Table 1. Energy gap of some solids
Material	E_g (eV)
Nd2S3	2.65
NdCuO2	3.14
NdCrO3	3.1
NdVO4 (zircon)	3.72